TlDyP2Se6 has a band gap of 2.03 eV.

It takes 1.25 eV to lift an electron across the band gap of InSe.

CuGaS1.5Se0.5 is a semiconductor whose band gap is about 2.29 eV.

Ba3SiSe5 is a semiconductor with a band gap of about 2.58 eV.

It takes about 1.27 eV to lift an electron across the band gap of Ga2SeTe2.

ZrSe3 is a semiconductor. Its band gap is 1.1 eV.

Zn0.83Cd0.17Se is a semiconductor whose band gap is 2.49 eV.

Take the band gap of Zn0.11Cd0.89Se to be 1.82 eV.

Tl4SnSe4 is characterized by a band gap of about 1.5 eV.

For Na3CuSnSe4, Eg = 2.07 eV.